The band gap of CeNiGe2 is 0 eV, as it is metallic.

For nickel monoboride (NiB), the band gap is zero.

NiMoO4 (C2/m) is a semiconductor whose band gap is approximately 2.2 eV.

EuNi2P4 is a metallic conductor, and has no band gap.

The band gap of CeNi5 is 0 eV, as it is metallic.

Lanthanum pentanickel is a metallic conductor, and has no band gap.